CsCu2Br3
Band gap: 3.89 eV

lead(II) bromide (PbBr2)
Band gap: 4.23 eV

Ag6PS5Br
Band gap: 1.95 eV

Pb2.8SBr1.8I1.9
Band gap: 2.29 eV